LaZrO2N is characterized by a band gap of 2.8 eV.

For SnZr0.58Ti0.42Se3, Eg = 0.78 eV.

Fe0.17ZrSe2's band gap is about 0.43 eV.

NiZr is a metal (Eg = 0 eV).